ZrZn₂ is a metallic conductor, and has no band gap.

BaHf0.331Zr0.669S3 is a semiconductor whose band gap is 1.88 eV.

ZrNi₂Sn has no band gap: it is a metal.

What is the band gap of OV₃Zr₃? It has none, as it is a metal.